Cu0.645Ga0.615Ge0.38S2's forbidden gap is approximately 2.28 eV.

Cu2SrSiS4 is characterized by a forbidden gap of about 3.04 eV.

CuAuSe4 exhibits a forbidden gap of 0.52 eV.

What is the forbidden gap of copper diselenide (CuSe2)? It has none, as it is a metal.